## PrFe2Ge2 (I4/mmm, of the Pr moments, with k = (0, 0, 1/2), by neutron diffraction, at low temperature, for Pr)
Lab-measured results
magnetic order: antiferromagnetic

## BaNi9P5 (P63/mmc)
Lab-measured results
magnetic order: none

## Os2Si2U (I4/mmm, a Pauli paramagnet)
Lab-measured results
magnetic order: none

## CuCr2O4 (I41/amd, in a noncollinear pattern of Cu and Cr moments, at 11 K, by neutron diffraction, on a powder)
Lab-measured results
magnetic order: ferrimagnetic

## Ca2Mn3O8 (C2/m, in a canted up-up-down-down pattern, at 4 K, by neutron diffraction, on a powder)
Lab-measured results
magnetic order: antiferromagnetic

## Co2Si2U (I4/mmm, of the U moments, at low temperature, for U)
Lab-measured results
magnetic order: antiferromagnetic

## Ba0.5Sr1.5Mg2Fe12O22 (R-3m, Y-type hexaferrite, 300 K)
Lab-measured results
magnetic order: antiferromagnetic

## PrCo2P2 (I4/mmm, of the Pr moments, of both Pr and Co moments, at 1.5 K, by neutron diffraction, on a polycrystal, for Pr)
Lab-measured results
magnetic order: antiferromagnetic

## Ca(FeSb3)4 (Im-3, down to 2 K, by magnetisation measurements)
Lab-measured results
magnetic order: none

## ErMgSn (I4/mmm, in an incommensurate, modulated pattern, by neutron diffraction, on a powder)
Lab-measured results
magnetic order: antiferromagnetic

## MnSO4 (Cmcm, in a cycloidal spiral, at 4.2 K, by neutron diffraction, on a polycrystal)
Lab-measured results
magnetic order: antiferromagnetic

## Mn7O12Pb (R-3, a helix with modulated spin helicity, at 1.5 K, by neutron diffraction, on a powder)
Lab-measured results
magnetic order: antiferromagnetic

## Co4Nb2O9 (P-3c1, trigonal corundum-derived, 5 K)
Lab-measured results
magnetic order: antiferromagnetic

## GdGa (Cmcm, at low temperature)
Lab-measured results
magnetic order: ferromagnetic

## EuRhO3 (Pnma, down to 2.3 K, by magnetometry and Mössbauer spectroscopy)
Lab-measured results
magnetic order: none

## Ce3Te4 (I-43d, ceramic, cubic Th3P4 type)
Lab-measured results
magnetic order: ferromagnetic